SrIr4In2Ge4
Band gap: 0.25 eV

CeRhGe3
Band gap: 0 eV

Li2HgGeSe4
Band gap: 2.27 eV

Ge0.914Sn0.086
Band gap: 0.59 eV

BaHgGeSe4
Band gap: 2.49 eV

CuLa3GeSe7
Band gap: 2.0 eV